K is a metallic conductor, and has no band gap.

Consider KB3P2S10, which has a band gap of 3.49 eV.

K6CdTe4 is known to have a band gap of about 2.51 eV.

KAgPSe3 has a 2.39 eV band gap.